Band-gap energy
- Li2GeO3: 6.0 eV
- Hf3Ge: 0 eV
- TiGe2: 0 eV
- Na2In2GeSe6: 2.47 eV
- Sr2MnGe2OS6: 3.2 eV
- ZrGeTe: 0 eV
- Cu2CdGeS3.2Se0.8: 1.88 eV
- Pb0.97Ge0.03Se: 0.25 eV
- Ag2BaGeSe4: 1.57 eV
- V3Ge2: 0 eV